Values from experiment

Measurements on CdIn2S4 (Fd-3m, roughly, at room temperature, by optical absorption, on a single crystal) yield a pressure slope of the gap of 70 meV/GPa.